Pt2SnU2 is a metal (Eg = 0 eV).

What is the gap of PtCo? It has none, as it is a metal.